Q: What order-disorder temperature has been measured for CdMg3 (P63/mmc, by X-ray diffraction, on an alloy with 25.2 at% Cd)?
A: 428 K.